Zn0.59Be0.41Se
Band gap: 3.64 eV

Zn2Mo3O8
Band gap: 1.9 eV